UCo2 has a bandgap of 0 eV. It is a metal. For uranium diarsenide (UAs2), the bandgap is zero. U3Sb4Rh3 is a metal (Eg = 0 eV). How wide is the bandgap in UFe4P12? It's 0.05 eV.